{"formula": "Cl (P42/ncm)", "source": "experimental", "unit cell": "a = 8.56 Å, c = 6.12 Å, 28.03 Å³ per atom"}